For thorium nitride fluoride, the gap is approximately 3.0 eV. How wide is the gap in copper tantalum nitride (CuTaN2)? It's approximately 1.5 eV. The valence and conduction bands of LaZrO2N are separated by 2.8 eV. Eg(NaH4C3N3O4) = 5.06 eV. For hafnium mononitride, the gap is zero. Ba3N is a metal (Eg = 0 eV).